Fe
Bandgap: 0 eV

FeNb₂O₆
Bandgap: 2.08 eV

BaFe₂Al₉
Bandgap: 0 eV

YbFe₂Al₁₀
Bandgap: 0 eV